For Pb7Sb8S19, Eg = 1.4 eV.

Pb3Se2Br2 is a semiconductor with a bandgap of about 1.48 eV.

PbHg3Ti4O12 (Eg = 2.12 eV) is a semiconductor.

For PbTb2Te4, Eg = 0.49 eV.